Band gap
- FePSe₃: 1.3 eV
- LiH₃(SeO₃)₂: 4.9 eV
- Hf0.3Ti0.7Se2: 0.1 eV
- Zn0.33Cd0.67Se: 1.99 eV